Li₂HgGeSe₄ possesses a bandgap of around 2.27 eV.

For Li₂CdGeS₄, the bandgap is 3.15 eV.

Li0.5Zn0.5Ge1.5Ga0.5N3's bandgap is approximately 3.27 eV.

Consider LiNiPO₄, which has a bandgap of 5.1 eV.

Li₃N possesses a bandgap of approximately 2.2 eV.

LiIn₂CuSe₄ is known to have a bandgap of 1.5 eV.

For Li₂SnTeO₆, the bandgap is about 4.0 eV.

Take the bandgap of Li₃Bi to be 0.7 eV.

LiGe₂N₃ is characterized by a bandgap of 4.16 eV.

Another example is LiCoPO₄, with a bandgap of 4.6 eV.